Table 4. Bandgap of some solids
Material	Eg (eV)
ZnGeGaN₃	3.03
cuprous azide	4.17